Band-gap energy
- SnS0.1Se0.9: 0.86 eV
- Ag2HgSnS4: 1.38 eV
- niobium disulfide (NbS2): 0 eV
- Ba3Sc1.5In0.5O5Cu2S2: 2.8 eV